Values from experiment

| composition | unit cell, lab-measured |
|---|---|
| SmAl20Cr2 (Fd-3m, 293 K) | a = 14.48 Å, 16.5 Å³ per atom |
| Ni0.5Zn0.5Fe2O4 (Fd-3m) | a = 8.39 Å |